Table 7. Band gap of some solids
Material	E_g (eV)
Th	0
Th₂C₃	0
ThTeO	1.45
ThIr	0
Pt₃Th₇	0
Pb₃Th	0
ThAl₃	0
ThP	0
KThCuS₃	2.95
ThNiAsN	0